The band gap is 3.1 eV for CsHgNCl₂O₃, 2.22 eV for Hg₃Se₂Br₂, 0.22 eV for Cd0.2945Hg0.7055Te and 2.41 eV for Hg₃AsS₄Cl.